Take the energy gap of calcium ferrite (CaFe₂O₄) to be 1.9 eV.

What is the energy gap of Ca₃Co₄Sn₁₃? It has none, as it is a metal.

For C₂₂H₁₄ (P-1), the energy gap is about 1.78 eV.

What is the energy gap of Na₃C₃N₃O₃? It is 5.06 eV.